Values from experiment

## LaRh3 (R-3m)
Measured results
unit cell: a = 5.326 Å, c = 26.46 Å, 18.06 Å³ per atom

## Nb(SeCl)2 (P-1)
Measured results
unit cell: b = 6.53 Å, c = 7.26 Å